Experimental results

PbSe (Fm-3m) by measurement -> unit cell a = 6.14 Å, 28.9 Å³ per atom